Hg2TeBr3 possesses a bandgap of about 2.03 eV.

For AsSBr, the bandgap is 2.5 eV.

What is the bandgap of niobium(V) bromide (NbBr5)? It is 2.0 eV.

For BiOBr0.875I0.125, the bandgap is approximately 2.0 eV.

Chromium tribromide (CrBr3) possesses a bandgap of 1.48 eV.

Take the bandgap of caesium antimony bromide to be 2.36 eV.

Bi4Br3IO4 possesses a bandgap of approximately 2.02 eV.

Cesium cadmium tribromide (Eg = 4.1 eV) is a wide-gap material.

Lead bismuth oxybromide is a semiconductor. Its bandgap is 2.47 eV.

CsPbBr2Cl is a semiconductor whose bandgap is 2.57 eV.